[experimental] BaI2 (Pnma, 298 K): heat capacity = 77 J/(mol K)
[experimental] CaTiSiO5 (P21/c, 298.15 K): heat capacity = 139 J/(mol K)
[experimental] CaMoO4 (I41/a, 298.15 K): heat capacity = 114 J/(mol K)
[experimental] NaI (Fm-3m, 298.15 K): heat capacity = 52 J/(mol K)
[experimental] CdTe (F-43m, 298 K): heat capacity = 50 J/(mol K)
[experimental] Mn2SiO4 (Pnma, olivine, 298 K): heat capacity = 129 J/(mol K)
[experimental] CoS1.33 (Fd-3m, 298.15 K): heat capacity = 54 J/(mol K)
[experimental] CaF2 (Fm-3m, 298.15 K): heat capacity = 67 J/(mol K)
[experimental] GaN (P63mc, 300 K): heat capacity = 35 J/(mol K)
[experimental] Na2O (Fm-3m, 298.15 K): heat capacity = 69 J/(mol K)
[experimental] Y3Fe5O12 (Ia-3d, 298 K): heat capacity = 427 J/(mol K)
[experimental] K2SO4 (Pnma, 298.15 K): heat capacity = 132 J/(mol K)
[experimental] Be3N2 (Ia-3, powder, 298.15 K): heat capacity = 65 J/(mol K)